Band-gap energy
- Bi0.6Sb1.4Te3: 0.18 eV
- Ca₅Ga₂Sb₆: 0.43 eV